Reported measurements

CuFe2Ge2 (Pmma, powder, orthorhombic Pmma, 300 K) by measurement -> unit cell a = 4.976 Å, b = 3.972 Å, c = 6.783 Å